Values from experiment

ScF3 (Pm-3m, powder): Approximate solubility limit x of Zr on the Sc site in cubic (Sc1-xZrx)F3+d; the lattice constant falls linearly with x up to this limit, where monoclinic ZrF4 appears | measured | value 0.7 Zr fraction of cation sites